The band gap is 0 eV for EuPd2Sb2, 0.12 eV for EuCu3Fe4O12, 1.8 eV for EuSe and 1.7 eV for Eu3S4.